For cadmium fluoride, E_g = 8.0 eV.

Consider cadmium osmate (Cd2Os2O7), which has a bandgap of around 0.08 eV.

Ag5Cd8 is a metal, with no bandgap.

The accepted value for the bandgap of cadmium telluromolybdate (CdMoTeO6) is about 3.59 eV.

Cd2P3I has a bandgap of 1.74 eV.

For Zn0.05Cd0.95S, E_g = 2.48 eV.

SrCdGeSe4 is known to have a bandgap of approximately 1.9 eV.

BaCd2P2 is a semiconductor with a bandgap of 1.46 eV.

The conduction band of Cd0.245Hg0.755Te lies 0.14 eV above its valence band.

Cesium cadmium chloride (CsCdCl3) is characterized by a bandgap of about 4.75 eV.